{"formula": "MgB2 (P6/mmm): Sc-poor edge of the miscibility gap in Mg1-xScxB2 reacted at 950 to 1280 degC (uncertainty 1 percentage point); between about 2% and 12% Sc, samples separate into Sc-poor and Sc-rich phases", "source": "lab-measured", "value [% of Mg replaced by Sc]": 2}